Molybdenum mononitride (MoN) is a metal (E_g = 0 eV).

Nickel nitride has a band gap of 0 eV. It is a metal.

The conduction band of C₁₆H₂₄Br₂Cl₂CuN₂ lies approximately 2.09 eV above its valence band.

C₁₀H₄N₄S₄ exhibits a band gap of 2.61 eV.

The band gap of V₃N is 0 eV, as it is metallic.

Na₃C₃N₃O₃ has a 5.06 eV band gap.

The valence and conduction bands of zinc nitride fluoride (Zn₂NF) are separated by about 2.8 eV.

Cd₂NF is a semiconductor with a band gap of 2.48 eV.

Cysteine (C₃H₇NO₂S) is a wide-gap material with a band gap of about 4.68 eV.

For CH₄N₂O, E_g = 6.18 eV.